Measured properties

## SnSe (Pnma, give or take 0.04, against BaSnO₃, at 80 K, by Mössbauer spectroscopy, for Sn)
Measured results
isomer shift: 3.31 mm/s

## SnS (Pnma, against BaSnO₃, at 80 K, by Mössbauer spectroscopy, for Sn)
Measured results
isomer shift: 3.3 mm/s

## SbPO4 (P21/m, give or take 0.1, against InSb at liquid-nitrogen temperature, by Mössbauer spectroscopy, on a powder, for Sb)
Measured results
isomer shift: -6 mm/s

## BaFe2As2 (I4/mmm, against α-iron, at 300 K, by Mössbauer spectroscopy, on a powder, for Fe)
Measured results
isomer shift: 0.43 mm/s